Laboratory data

- SnI2O6F2 (P21, 293 K): unit cell (experimental) 14.8 Å³ per atom
- CeNi3 (P63/mmc): unit cell (experimental) a = 4.98 Å, c = 16.54 Å, 14.8 Å³ per atom
- TaN (P-62m, powder): unit cell (experimental) a = 5.2 Å, c = 2.91 Å
- YInAgPd (Fm-3m): unit cell (experimental) a = 6.79 Å
- SiNi2 (Pnma): unit cell (experimental) a = 4.99 Å, b = 3.72 Å, c = 7.06 Å, 10.9 Å³ per atom
- Na6UMo4O18 (P-1): unit cell (experimental) 14.9 Å³ per atom
- Mg0.1Cu0.4Zn0.5Fe2O4 (Fd-3m): unit cell (experimental) a = 8.41 Å
- RbSb4F13 (I4/m): unit cell (experimental) a = 9.63 Å, c = 6.56 Å, 16.9 Å³ per atom
- BH4C6O2F3 (P21/c, 100 K): unit cell (experimental) 10.1 Å³ per atom
- Rb2HgF4 (I4/mmm): unit cell (experimental) a = 4.56 Å
- GdCuMg (P-62m, polycrystal): unit cell (experimental) a = 7.49 Å, c = 4.03 Å
- SrCo0.2Ni1.8As2 (I4/mmm): unit cell (experimental) a = 4.14 Å, c = 10.36 Å
- PrCoGe3 (I4mm, 300 K): unit cell (experimental) a = 4.31 Å
- Al5Mo (R-3c): unit cell (experimental) a = 4.95 Å, c = 26.23 Å, 15.5 Å³ per atom
- PbZr0.5Ti0.5O3 (P4mm): unit cell (experimental) a = 4.03 Å, c = 4.14 Å
- YbCl3 (C2/m, monolayer, honeycomb monolayer, 5 K): unit cell (experimental) a = 6.65 Å
- YSF (P63/mmc): unit cell (experimental) a = 4.05 Å, c = 16.67 Å, 19.7 Å³ per atom
- La2LiOsO6 (P21/c, powder, 295 K): unit cell (experimental) a = 5.56 Å, b = 5.66 Å
- ZnH10C6S2N4O4 (Pbcn, 293 K): unit cell (experimental) a = 14.83 Å, b = 6.9 Å, c = 11.38 Å, 10.8 Å³ per atom
- Pb(SeO3)2 (P21/c): unit cell (experimental) a = 4.81 Å, b = 8.77 Å, c = 7.08 Å
- K3AlP3O9N (P213, cubic Na3Al(PO3)3N type, 293 K): unit cell (experimental) a = 9.7 Å
- HgO2 (Pbca): unit cell (experimental) a = 4.8 Å, b = 6.08 Å, c = 6.01 Å, 14.6 Å³ per atom
- ErTl (Pm-3m): unit cell (experimental) a = 3.7 Å, 25.4 Å³ per atom
- LaAg0.79Au0.21Sb2 (P4/nmm): unit cell (experimental) a = 4.4 Å, c = 10.76 Å